How wide is the energy gap in copper niobate (CuNb2O6)? It's about 1.9 eV. What is the energy gap of KZrCuS3? It is about 1.4 eV. The conduction band of BaCuTeF lies 2.3 eV above its valence band. What is the energy gap of Cu9Al4? It has none, as it is a metal.